Values from experiment

composition	Grüneisen parameter (lab-measured)
Cd (P63/mmc, 295 K)	2.3
NaF (Fm-3m, 298.15 K)	1.6
Zn (P63/mmc, 295 K)	2
CsCl (Pm-3m, 298 K)	2